CuTaO3 is a semiconductor. Its forbidden gap is approximately 2.23 eV. The forbidden gap of Cu0.75Ni0.25 is 0 eV, as it is metallic. Eg(KHfCuSe3) = 1.3 eV. CuAlSe2 is a semiconductor whose forbidden gap is approximately 2.67 eV.